TmV2BiO8 is a semiconductor. Its forbidden gap is 2.61 eV.

Cesium bismuth bromide is a semiconductor whose forbidden gap is around 2.54 eV.

With a forbidden gap of 1.58 eV, C24H56BiI9N4 is a semiconductor.

For Ti3Bi, the forbidden gap is zero.